FeGa5U is a metal, with no band gap.

For Ga3Zr, the band gap is zero.